KSnSb has a forbidden gap of about 0.54 eV. For Na₃CuSnSe₄, E_g = 2.07 eV.